The bandgap is 1.65 eV for TiOBr, 1.4 eV for CsSnI2Br, 2.36 eV for Cs3Sb2Br9, 2.45 eV for AgBr0.75I0.25, 1.6 eV for Cs2PdBr6, 2.0 eV for NbBr5, 2.2 eV for Cu6PS5Br, 2.72 eV for CdSnSBr2, 1.8 eV for CsCuBr3 and 2.43 eV for Hg3AsS4Br.